Barium titanium selenide (BaTiSe3) exhibits a band gap of 0.2 eV. The band gap in Ga2Se3 (sphalerite) amounts to about 1.98 eV. The band gap of GaV4Se8 is about 0.17 eV. With a band gap of 1.65 eV, SnS1.4Se0.6 is a semiconductor. InSb2Se4Br is known to have a band gap of 1.35 eV. The band gap of Al2CdSe4 is 2.95 eV. For InCuSeS, the band gap is around 1.2 eV. The band gap in TlErP2Se6 amounts to 2.13 eV. Cu2.05Mn0.98Sn0.99Se4 is a semiconductor. Its band gap is around 1.21 eV. Consider Bi2Pd(SeO3)4, which has a band gap of 2.06 eV.